Measured properties

[measured] CdSe (P63mc): Thermal diffusivity (not conductivity) of CdSe with 14% of the Cd replaced by Mg, by infrared photothermal radiometry; down from 0.038 cm2/s for pure CdSe measured the same way: value = 0.013 cm2/s
[measured] CdSe (P63mc): Thermal diffusivity (not conductivity) of CdSe with 14% of the Cd replaced by Mg, by the photopyroelectric method; down from 0.047 cm2/s for pure CdSe measured the same way: value = 0.017 cm2/s